Li₂CdSiS₄ has a band gap of 3.76 eV. HfS0.8Se1.2 has a wider band gap (1.54 eV) than NaHfCuS₃ (1.5 eV). The valence and conduction bands of Tl₂S₅ are separated by 1.5 eV. Ba2As1.25Sb0.75S5 is a semiconductor. Its band gap is 1.82 eV. HfS1.66Se0.34 is a semiconductor. Its band gap is around 1.73 eV. For RbBiS₂, the band gap is 1.36 eV. What is the band gap of Ag₅SbS₄? It is 1.6 eV. SrZnSnS₄ (Eg = 2.83 eV) is a semiconductor. Consider C₂H₈CdI₂N₄S₂, which has a band gap of approximately 3.83 eV.